Au₂Al is a metal (Eg = 0 eV). Aluminium arsenide has a 2.16 eV band gap. Al0.28In1.72Se3 is a semiconductor. Its band gap is around 2.0 eV. Vanadium aluminium carbide (V₂AlC) has no band gap: it is a metal. Take the band gap of copper aluminum telluride to be 2.06 eV. Al₂Cu is a metal (Eg = 0 eV). Al₂Pt is a metallic conductor, and has no band gap. With a band gap of 1.6 eV, aluminium antimonide is a semiconductor. Ga0.25Al0.75As's band gap is around 2.0 eV. Lanthanum aluminum germanide (LaAlGe) has a band gap of 0 eV. It is a metal.